It takes around 5.38 eV to lift an electron across the energy gap of Sr2ScO3F. Zinc nitride fluoride is characterized by an energy gap of 2.8 eV. For disilver monofluoride, the energy gap is zero. Tantalum dioxide fluoride ($E_g$ = 4.1 eV) is a wide-gap material. SmSF is a semiconductor. Its energy gap is about 2.53 eV. The accepted value for the energy gap of nickel(II) fluoride is 9.0 eV. The energy gap of LaS0.108Se0.892F (2.23 eV) is narrower than that of zinc(II) fluoride (7.0 eV). CsPbCO3F exhibits an energy gap of 4.15 eV. The valence and conduction bands of indium fluoride (InF3) are separated by about 8.2 eV.